How wide is the band gap in Cu3GdS3? It's about 1.62 eV. With a band gap of 2.1 eV, GdScS3 is a semiconductor. The valence and conduction bands of Gd2TiZnO6 are separated by around 3.8 eV. The accepted value for the band gap of BaGdCuSe3 is 1.96 eV.